The band gap in SmInO₃ amounts to about 4.12 eV.

For lanthanum orthotellurate, Eg = 4.3 eV.